Co3In2S2 has a bandgap of 0 eV. It is a metal. CeCoSi3 has a bandgap of 0 eV. It is a metal. How wide is the bandgap in Sr2Co(BO3)2? It's about 3.5 eV. Li2CoSnS4 possesses a bandgap of 2.42 eV.